Sodium fluoride exhibits a band gap of about 11.5 eV. With a band gap of 2.35 eV, LaS0.513Se0.487F is a semiconductor. With a band gap of 2.97 eV, titanyl fluoride (TiOF₂) is a semiconductor. For Na₃Sn₂ClF₆, Eg = 3.88 eV. LaFS0.11Se0.89 possesses a band gap of around 2.23 eV. Eg(cadmium difluoride (CdF₂)) = 8.0 eV.